Cu0.88Ga0.815Ge0.17S2
Band gap: 2.15 eV

CuGa0.25In0.75Se2
Band gap: 1.13 eV

KGaGeSe₄
Band gap: 2.32 eV

LiGa₂Ir
Band gap: 0 eV

GaTaO₄
Band gap: 4.61 eV

Ga₄Pb₄GeS₁₂
Band gap: 2.35 eV